For Y2Ti2O5S2, the energy gap is around 1.9 eV.

P2Pd3S8 is characterized by an energy gap of 2.12 eV.

CrTa3S6 is a metal, with no energy gap.

How wide is the energy gap in Cu2GeS1.2Se1.8? It's about 1.26 eV.

The conduction band of LaFS0.11Se0.89 lies approximately 2.23 eV above its valence band.

Tl2SnS3 ($E_g$ = 1.44 eV) is a semiconductor.

The conduction band of Na8Eu2(Ge2S6)2 lies approximately 2.15 eV above its valence band.

Take the energy gap of Al2S3 to be 4.1 eV.

Ti2CuS4 is a metal ($E_g$ = 0 eV).

Tl2SiS3 is known to have an energy gap of 2.6 eV.